| Compound | Band gap (eV) |
|---|---|
| Bi₅O₇I | 2.59 |
| Mn(BiTe₂)₂ | 0.17 |
| Bi₁₂SnO₂₀ | 2.86 |
| LaBi₂ClO₄ | 2.79 |
| DyBi | 0 |
| Bi₂BrIO₂ | 1.86 |